Experimental results

C8H12CuN18O6 (P-1, 100 K) | experimental | unit cell 9.8 Å³ per atom
C4H10N16O8 (P-1, 173 K) | experimental | unit cell a = 6.52 Å, b = 7.78 Å, c = 8.51 Å